VN0.80 is a metallic conductor, and has no band gap. Ti2AlN is a metallic conductor, and has no band gap. LuN is a semiconductor whose band gap is about 1.6 eV. C4H10N2O4 (Eg = 5.1 eV) is an insulator.